Researchers measured LaMg3 (Fm-3m) and found that its unit cell is a = 7.48 Å, 26.16 Å³ per atom.
Researchers measured Sn4P2.65 (R-3m) and found that its unit cell is a = 3.968 Å, c = 35.34 Å.
Researchers measured C7H3IN4 (P21, 100 K) and found that its unit cell is a = 4.325 Å, b = 6.907 Å, c = 13.398 Å.
When MnFeAs (P4/nmm) is measured, the unit cell is a = 3.743 Å, c = 5.995 Å, 14.00 Å³ per atom.
When Nd2W3O12 (C2/c, 293 K) is measured, the unit cell is 14.36 Å³ per atom.
When FeC2S2N2 (C2/m, 10 K) is measured, the unit cell is 16.92 Å³ per atom.
When ZnH10C5N2O8 (P-1, 293 K) is measured, the unit cell is 9.56 Å³ per atom.
When Sr0.8La0.2CuO2 (P4/mmm, film) is measured, the unit cell is c = 3.407 Å.
When AlTlF4 (P4/mmm) is measured, the unit cell is a = 3.649 Å, c = 6.414 Å, 14.23 Å³ per atom.
When Ti0.291Cr0.526Pt3.182 (Pm-3m) is measured, the unit cell is a = 3.902 Å.
Researchers measured NaCdAsO4 (Pnma, 293 K) and found that its unit cell is a = 11.159 Å, b = 6.55 Å, c = 5.233 Å, 13.66 Å³ per atom.
Researchers measured BaSi6 (Cmcm, powder) and found that its unit cell is a = 4.485 Å, b = 10.375 Å, c = 11.969 Å.
Researchers measured H4CN2O (P-421m, 123 K) and found that its unit cell is a = 5.584 Å, c = 4.689 Å, 9.14 Å³ per atom.
Researchers measured CeAlSi (I41md, powder) and found that its unit cell is a = 4.251 Å, c = 14.571 Å.
Researchers measured TmIO (P4/nmm) and found that its unit cell is a = 3.887 Å, c = 9.166 Å, 23.08 Å³ per atom.
Researchers measured C6I2F3 (P21212, 110 K) and found that its unit cell is a = 8.067 Å, b = 23.1 Å, c = 4.34 Å, 18.38 Å³ per atom.
Researchers measured SrCl2O8 (Pbca, 298 K) and found that its unit cell is a = 9.376 Å, b = 14.182 Å, c = 9.789 Å, 14.79 Å³ per atom.
Researchers measured C8H6F3N5O2 (P-1, 298 K) and found that its unit cell is 11.22 Å³ per atom.
Researchers measured BaNd2PdO5 (P4/mbm) and found that its unit cell is a = 6.739 Å, c = 5.9 Å.
Researchers measured Li2TiO3 (Fm-3m) and found that its unit cell is a = 4.144 Å.
Researchers measured Na0.5Bi0.5MoO4 (I41/a, tetragonal scheelite) and found that its unit cell is a = 5.274 Å, c = 11.578 Å.
When Hg (R-3m) is measured, the unit cell is a = 3.47 Å, c = 6.72 Å, 23.35 Å³ per atom.
When Rb3Fe2Se4 (Pnma, 294 K) is measured, the unit cell is a = 7.691 Å, b = 11.403 Å, c = 12.471 Å, 30.38 Å³ per atom.
Researchers measured TlFeSe2 (C2/m) and found that its unit cell is a = 11.973 Å, b = 5.49 Å, c = 7.111 Å.